[experimental] Ge (Fd-3m): electronic permittivity = 16.6
[experimental] CaCu3Ti4O12 (Im-3, perovskite-derived cubic): electronic permittivity = 6.5
[experimental] CuO (C2/c, greatest principal value): electronic permittivity = 7.8
[experimental] Mg2Sn (Fm-3m): electronic permittivity = 16.4
[experimental] NdFeO3 (Pnma, orthorhombic perovskite, along c, 300 K): electronic permittivity = 5.34
[experimental] GeV4S8 (F-43m, cubic lacunar spinel, 100 K): electronic permittivity = 12.6